| Compound | Eg (eV) |
|---|---|
| thulium monotelluride (TmTe) | 0.3 |
| Mn(BiTe₂)₂ | 0.17 |
| ruthenium ditelluride (RuTe₂) | 0.25 |
| Sr₂NiTeO₆ | 3.71 |
| Pd₅Te | 0 |
| SrGa₂Te₄ | 0.93 |
| Cd0.877Zn0.123Te | 1.58 |
| Sr₂ZnTeO₆ | 4.14 |
| indium(III) telluride | 1.0 |
| Cd0.9482Zn0.0518Te | 1.54 |